Lanthanum (La) has a forbidden gap of 0 eV. It is a metal.

Eg(KCuLa2S6) = 2.4 eV.